| Material | Bandgap (eV) |
|---|---|
| CsSnBr2.01Cl0.99 | 2.1 |
| Hg3Te2Br2 | 2.7 |